For Mg(SbO3)2, the bandgap is 4.05 eV.

For Sr2ZnO2Cl2, Eg = 3.66 eV.

Li2W2O7 is a wide-gap material. Its bandgap is around 4.03 eV.

Another example is SrPbO3, with a bandgap of 1.76 eV.